With a bandgap of 4.3 eV, Te2P2O9 is a wide-gap material.

The conduction band of AuTeI lies approximately 0.9 eV above its valence band.